Lithium cobalt phosphate (LiCoPO4) is a wide-gap material whose band gap is 4.6 eV.

The valence and conduction bands of lithium gallium diselenide are separated by about 3.57 eV.

The accepted value for the band gap of Li0.9Zn0.1Ge1.9Ga0.1N3 is 3.72 eV.

Li2CuMo2O8 (E_g = 1.54 eV) is a semiconductor.

What is the band gap of lithium fluoride (LiF)? It is approximately 13.7 eV.

Another example is Li2ZnSnSe4, with a band gap of 2.0 eV.

Lithium indium telluride (E_g = 1.5 eV) is a semiconductor.

LiSn is a metal, with no band gap.

For LiNb0.25Ta0.75O3, the band gap is 4.18 eV.

It takes 3.1 eV to lift an electron across the band gap of Li2SrSnS4.